Values from experiment

Y2RuMg2 (I4/mmm, powder) | experimental | unit cell a = 3.44 Å, c = 20.19 Å
Na3PuO4 (Fmmm, powder, 295 K) | experimental | unit cell a = 6.651 Å
K2PtCl6 (Fm-3m, 120 K) | experimental | unit cell a = 9.691 Å, 25.28 Å³ per atom
Rb2LiGaF6 (R-3m) | experimental | unit cell a = 5.863 Å, c = 28.563 Å, 14.17 Å³ per atom
C7H8O5 (C2/c) | experimental | unit cell 9.26 Å³ per atom
Ag2HC2S2N2Cl (P21/c, 291 K) | experimental | unit cell 17.07 Å³ per atom
LaZn5 (P6/mmm) | experimental | unit cell a = 5.416 Å, c = 4.217 Å, 17.85 Å³ per atom
Mn3Cu0.85Ag0.15N0.94 (Pm-3m, 295 K) | experimental | unit cell a = 3.922 Å